Gap
- strontium bromoiodide (SrIBr): 5.7 eV
- Cs2SnCl2.35Br3.65: 3.4 eV
- BiOBr0.625I0.375: 1.84 eV
- Cs2SnI5.28Br0.72: 1.29 eV
- silver bromide: 2.6 eV
- Cs2Sn0.25Ti0.75Br6: 1.81 eV
- ditellurium bromide: 0.6 eV
- potassium hexabromotellurate(IV) (K2TeBr6): 2.17 eV
- Ag6PS5Br: 1.95 eV
- dipotassium tetrabromopalladate (K2PdBr4): 1.82 eV